| Compound | Band gap (eV) |
|---|---|
| Ti0.9532V0.0468O2 | 3.12 |
| Rb3Ti3P5O20 | 3.54 |